E_g(OsSbS) = 1.2 eV. What is the band gap of Zn0.1Cd0.9Te0.1S0.9? It is around 2.16 eV. With a band gap of 4.35 eV, Sr2SiS4 is a wide-gap material. For KCu4S2Te, the band gap is zero. Ho2S3 is a semiconductor with a band gap of about 2.58 eV. For SnS0.83Se1.17, E_g = 1.53 eV.